Band gap
- BaZn(TeO3)Cl2: 4.48 eV
- BaRh2: 0 eV
- BaFe2(PO4)2: 1.5 eV
- BaHg: 0 eV